Table 4. Bandgap of some solids
Material	Eg (eV)
Zr3Tl	0
Zr2Al	0
RhZr2	0
ZrZn2	0
ZrAl3	0
Ti0.95Zr0.05O2	2.81
GeZr3	0
BaZr0.999Bi0.001O3	4.9
ZrNb6	0
Zr2SC	0